- CaHCl (P4/nmm): unit cell (measured) a = 3.851 Å, c = 6.861 Å, 16.96 Å³ per atom
- PbS0.28Se0.72 (Fm-3m): unit cell (measured) a = 6.071 Å